Lu3Ga5O12 is known to have a band gap of about 5.53 eV. Dy4GaSbS9 is a semiconductor with a band gap of approximately 2.58 eV. For In3GaAs4, E_g = 0.57 eV. The valence and conduction bands of GaP0.2As0.8 are separated by approximately 1.65 eV.